Values from experiment

Mn3SnC (Pm-3m): Slope of the Curie temperature of Mn3SnC with applied pressure, dTC/dP, measured up to 13 kbar (compression of the bulk by pressure, not biaxial strain); negative means that the onset of spontaneous magnetisation falls as the crystal is compressed by measurement -> value -1.9 K/kbar
Ba2FeMoO6 (Fm-3m, polycrystal): Slope dTc/dP of the Curie temperature (ferrimagnetic order) with pressure up to about 10 kbar; positive means Tc rises under compression by measurement -> value 1.7 K/kbar
Cr2HgS4 (Fd-3m, polycrystal): Slope of the antiferromagnetic ordering (Neel) temperature of HgCr2S4 with hydrostatic pressure up to 10 kbar, measured in a 1 kOe field; positive means compression raises T_N (hydrostatic, not uniaxial) by measurement -> value 1.5 K/kbar
Si (Fd-3m): change of the melting point per unit of pressure, dT/dP (negative: pressure lowers it), from a melting curve followed to some tens of kbar; given as a lower bound by measurement -> value -5.8 K/kbar